Task: give the experimental result for CeCu2.2Si2 (I4/mmm).
Answer: unit cell a = 4.1 Å, c = 9.91 Å

Q: What unit cell has been measured for GdH3 (P-3c1)?
A: a = 6.466 Å, c = 6.717 Å, 10.13 Å³ per atom.

Task: give the experimental result for V6Si5 (Ibam).
Answer: unit cell a = 7.501 Å, b = 15.966 Å, c = 4.858 Å, 13.22 Å³ per atom

Q: What unit cell has been measured for FeSe (P4/nmm)?
A: a = 3.774 Å, c = 5.524 Å.

Task: give the experimental result for Rb3GaF6 (I41/a, powder, 303 K).
Answer: unit cell a = 19.795 Å, c = 35.747 Å

Task: give the experimental result for K2CaV2O7 (P-1, 298 K).
Answer: unit cell 16.20 Å³ per atom

Task: give the experimental result for FeTeBr7 (P1).
Answer: unit cell a = 6.796 Å, b = 8.769 Å, c = 10.435 Å

Task: give the experimental result for La3Co3O8 (P21, powder, oxygen-deficient ordered perovskite, monoclinic).
Answer: unit cell a = 5.559 Å, b = 5.415 Å, c = 11.773 Å

Q: What unit cell has been measured for ZrSiO4 (I41/a)?
A: a = 4.776 Å, c = 10.62 Å, 10.09 Å³ per atom.

Task: give the experimental result for SrPPt2.4Pd0.6 (P4/nmm).
Answer: unit cell a = 5.821 Å, c = 5.359 Å

Q: What unit cell has been measured for In0.899Pd2.127Cu0.974 (I4/mmm)?
A: a = 4.107 Å, c = 7.102 Å.

Q: What unit cell has been measured for Ta0.9W0.1C (Fm-3m)?
A: a = 4.433 Å.

Q: What unit cell has been measured for AlC12N2O6 (C2/c, 293 K)?
A: 11.66 Å³ per atom.

Q: What unit cell has been measured for Rb(MnP)2 (I4/mmm)?
A: a = 4.062 Å, c = 13.492 Å.

Task: give the experimental result for Co2TiSn (Fm-3m).
Answer: unit cell a = 6.077 Å

Task: give the experimental result for CeGa6Pd (P4/mmm).
Answer: unit cell a = 4.35 Å, c = 7.922 Å

Task: give the experimental result for Sr2Cu(PO4)2 (C2/m, powder, monoclinic).
Answer: unit cell a = 11.496 Å, b = 5.069 Å, c = 6.566 Å

Task: give the experimental result for MnBPbO4 (Pnma, 299 K).
Answer: unit cell a = 6.706 Å, b = 5.943 Å, c = 8.642 Å, 12.30 Å³ per atom

Q: What unit cell has been measured for Tb4CoB13 (P4/mnc)?
A: a = 7.235 Å, c = 7.535 Å, 10.96 Å³ per atom.

Q: What unit cell has been measured for K2S2O8 (P-1)?
A: c = 7.034 Å.

Task: give the experimental result for MgH26C6S2N2O14 (C2/c, 298 K).
Answer: unit cell 8.60 Å³ per atom

Task: give the experimental result for Co4N (Pm-3m, film).
Answer: unit cell a = 3.69 Å

Q: What unit cell has been measured for In2S3 (I41/amd, powder, tetragonal beta, ordered-vacancy defect spinel, 309 K)?
A: a = 7.623 Å, c = 32.358 Å.

Q: What unit cell has been measured for FeH12C2N2Cl4 (Pccn, 193 K)?
A: a = 7.18 Å, b = 7.18 Å, c = 19.085 Å, 11.71 Å³ per atom.

Q: What unit cell has been measured for CdSe2 (Pa-3)?
A: a = 6.615 Å.

Task: give the experimental result for Co0.1Mn0.9B (Pnma).
Answer: unit cell a = 5.55 Å, b = 2.98 Å, c = 4.14 Å

Task: give the experimental result for KZn4B3O9 (P2/c).
Answer: unit cell 12.70 Å³ per atom

Task: give the experimental result for KMnBi (P4/nmm, powder, 295 K).
Answer: unit cell c = 8.314 Å

Task: give the experimental result for InH2C6S4I4N2 (Pnma, 120 K).
Answer: unit cell a = 12.116 Å, b = 18.832 Å, c = 7.49 Å, 22.49 Å³ per atom

Q: What unit cell has been measured for K2PtCl6 (Fm-3m, 20 K)?
A: a = 9.655 Å, 25.00 Å³ per atom.

Task: give the experimental result for SiO2 (P43212).
Answer: unit cell a = 7.464 Å, c = 8.62 Å

Task: give the experimental result for Mg5.57Ni16Ge7.43 (Fm-3m, 293 K).
Answer: unit cell a = 11.504 Å